LaMnO3 has a gap of around 1.1 eV.

Take the gap of MnS2 to be approximately 2.0 eV.

MnCuSb is a metal (E_g = 0 eV).

The conduction band of LaMnPO lies 1.0 eV above its valence band.

Cd0.95Mn0.05Te is characterized by a gap of around 1.66 eV.

AuMn is a metallic conductor, and has no gap.

Mn2Ga2S5 is a semiconductor whose gap is about 1.58 eV.

Another example is Tl2Mn2O7, with a gap of 1.6 eV.

Consider MnSb2Se4, which has a gap of around 0.31 eV.

BiMn2O5 possesses a gap of about 1.2 eV.